VC has no band gap: it is a metal. Cr2GeC has no band gap: it is a metal. The band gap in C (diamond) amounts to 5.47 eV. The band gap of LaPt2B2C is 0 eV, as it is metallic. The accepted value for the band gap of MnCN2 is around 3.4 eV. C14H14N2O2 is a semiconductor. Its band gap is around 2.5 eV.